Table 1. Band-gap energy of some solids
Material	$E_g$ (eV)
Ca2BN2Cl	3.99
calcium magnesium nitride (CaMg2N2)	3.2
Ca2Os2O7	0.24
Ba0.928Ca0.072Si2	1.17